The energy gap is 2.95 eV for AgAlO2, 2.84 eV for CuAl0.5Ga0.5O2, 1.85 eV for AgAlSnSe4, 0.4 eV for FeGa2.634Al0.366, 0 eV for Al3Nb, 2.2 eV for Al5C3N, 0 eV for UAl3Ni2, 0 eV for NpAl2, 0 eV for AuAl and 0 eV for LuNiAl.